Laboratory data

| composition | value [1e-4 eV/K], lab-measured |
|---|---|
| Cd0.96Mn0.04Te (F-43m): temperature coefficient of the band gap | -4.32 |
| CdTe (F-43m): temperature coefficient of the band gap | -3.68 |